composition	quadrupole coupling (measured) [MHz]
Bi (R-3m, for ²⁰⁹Bi, at 300 K, by nuclear quadrupole resonance, on a polycrystal, for Bi)	49
BiVO4 (C2/c, for ⁵¹V, by solid-state nuclear magnetic resonance, on a polycrystal, for V)	5
CuAlO2 (R-3m, for ⁶³Cu, at 298 K, by nuclear quadrupole resonance, for Cu)	56
LiAlH4 (P21/c, for ²⁷Al, for Al)	3.9